Mn2As4H32S16N8 has a wider bandgap (2.31 eV) than rhodium diarsenide (1.15 eV). CaAs3 possesses a bandgap of 0.17 eV. The bandgap of zinc diarsenide (ZnAs2) is 0.92 eV. RbZn4As3 has a 0.58 eV bandgap. AgAsSe2 has a bandgap of 0.9 eV. For Cd3As1.32P0.68, the bandgap is approximately 0.23 eV. For aluminum arsenide, the bandgap is approximately 2.16 eV. How wide is the bandgap in zinc monoarsenide (ZnAs)? It's approximately 0.9 eV. B12As2 is a wide-gap material whose bandgap is 3.47 eV.